The accepted value for the bandgap of Cs₂PdBr₆ is about 1.6 eV. For PbSbO₂Br, $E_g$ = 2.67 eV.